RhAs2
Bandgap: 1.15 eV

In0.93Ga0.07As
Bandgap: 0.48 eV